BaZr0.92Fe0.08O3's band gap is 3.2 eV. Ba2Cr4GeSe10 is a semiconductor whose band gap is around 0.64 eV. The band gap of Ba2SnSe3F2 (2.49 eV) is narrower than that of Ba2DySbO6 (4.52 eV).